Experimental results

## HoRhSn (P-62m)
Measured results
unit cell: a = 7.545 Å, c = 3.771 Å

## Te3Pb2O8 (Cmcm, 293 K)
Measured results
unit cell: a = 19.522 Å, b = 7.121 Å, c = 18.813 Å, 16.76 Å³ per atom

## NiRh (Fm-3m)
Measured results
unit cell: a = 3.684 Å

## FeCO3 (R-3c, powder, rhombohedral siderite I (calcite type), hexagonal setting, 300 K)
Measured results
unit cell: a = 4.691 Å, c = 15.369 Å

## Cr0.72Ru0.28 (Pm-3n)
Measured results
unit cell: a = 4.679 Å

## LiH7C5N2O4 (P21/c, 293 K)
Measured results
unit cell: 10.03 Å³ per atom

## ErH2 (Fm-3m)
Measured results
unit cell: a = 5.123 Å, 11.20 Å³ per atom

## LiFePHO5 (P-1, powder)
Measured results
unit cell: a = 5.353 Å, b = 7.29 Å, c = 5.119 Å

## NaMnVO4 (Pnma, 293 K)
Measured results
unit cell: a = 9.563 Å, b = 6.882 Å, c = 5.316 Å, 12.49 Å³ per atom

## RbUClO3 (P21/m, 296 K)
Measured results
unit cell: 20.88 Å³ per atom

## Y2CuGe6 (Amm2, polycrystal)
Measured results
unit cell: a = 4.107 Å, b = 3.995 Å, c = 20.937 Å

## Mn1.5Cd1.5TeO6 (R-3, corundum-related trigonal, Mn/Cd disordered, hexagonal setting, 2 K)
Measured results
unit cell: a = 8.99 Å

## Li3TaO4 (C2/c, 293 K)
Measured results
unit cell: 9.43 Å³ per atom

## Sr2RuO4 (I4/mmm, powder, body-centred tetragonal K2NiF4 type, 300 K)
Measured results
unit cell: a = 3.87 Å, c = 12.743 Å

## SiO2 (P3221)
Measured results
unit cell: a = 4.914 Å, c = 5.406 Å, 12.56 Å³ per atom

## RbNbF6 (R-3, powder)
Measured results
unit cell: a = 7.66 Å